cesium lithium yttrium bromide
Band gap: 5.7 eV

trilithium vanadate
Band gap: 3.87 eV